With a band gap of 1.88 eV, Gd2Ti2S2O5 is a semiconductor.

The accepted value for the band gap of CoGa2O4 is around 3.55 eV.

SrBi2Nb2O9 has a wider band gap (3.43 eV) than Ni3TeO6 (2.6 eV).

The accepted value for the band gap of Ba3Sc2Ag2Se2O5 is 2.58 eV.

RbVO3 (E_g = 3.1 eV) is a wide-gap material.

SiO2 has a 9.0 eV band gap.

Take the band gap of Zn4B6O13 to be 5.8 eV.

Lu2SO2 (E_g = 4.48 eV) is a wide-gap material.

Another example is NdCrO3, with a band gap of about 3.1 eV.